ZrTiO4
Forbidden gap: 3.65 eV

Ti75Ta25
Forbidden gap: 0 eV

TiH2
Forbidden gap: 0 eV

LaTiO3
Forbidden gap: 0.2 eV

Ti2InC
Forbidden gap: 0 eV

Zr0.2Ti0.8S3
Forbidden gap: 1.19 eV